Cu0.8Ni0.2 has no energy gap: it is a metal.

For Cu4SnS4, $E_g$ = 0.92 eV.

CuAlBr3Cl possesses an energy gap of 4.39 eV.

The energy gap of Cu9Al4 is 0 eV, as it is metallic.